| Crystal | Forbidden gap (eV) |
|---|---|
| cerium fluorosulfide | 2.08 |
| zinc monosulfide | 3.67 |
| tantalum nickel sulfide | 0.27 |
| PbTe0.45Se0.35S0.2 | 0.34 |
| InGaS3 | 2.73 |
| CsCuCe2S6 | 2.0 |